| Crystal | Bandgap (eV) |
|---|---|
| yttrium oxyfluoride | 7.2 |
| Y₂Fe₁₄B | 0 |
| Ge₂Y | 0 |
| CsCdYSe₃ | 2.54 |